Laboratory data

## CsCdF3 (Pm-3m): Isotropic 19F superhyperfine constant A_s (uncertainty 5 MHz) of the equatorial fluorines around dilute Cu2+ on the Cd site of CsCdF3, in the Jahn-Teller elongated CuF6 unit at low temperature; it measures the unpaired spin transferred from Cu to F 2s orbitals and is larger for a shorter equatorial Cu-F bond
Experimental results
value: 160 MHz